| Crystal | Band gap (eV) |
|---|---|
| MnV2O6 | 1.31 |
| SmNbO4 | 4.95 |
| AgNbO3 | 2.8 |
| TeO3 | 3.25 |
| CsNdNb2O7 | 3.64 |
| YFeO3 | 2.6 |